| Crystal | E_g (eV) |
|---|---|
| VOCl | 2.0 |
| BiSbYO₄Cl | 2.35 |
| CsBa₂GeS₄Cl | 3.33 |
| LaCl₃ | 7.0 |
| Nb₃Cl₈ | 1.12 |
| TlHgCl₃ | 2.74 |
| SnCl₂ | 3.9 |
| Cs2SnCl4.86Br1.14 | 4.03 |
| Pr₃WO₆Cl₃ | 3.34 |
| Co₂Nb | 0 |